ThRh₃ is a metal ($E_g$ = 0 eV). Ba₂ThS₆ ($E_g$ = 2.46 eV) is a semiconductor. For thorium(IV) carbide (ThC), the band gap is zero. Th₃Al₂ has no band gap: it is a metal.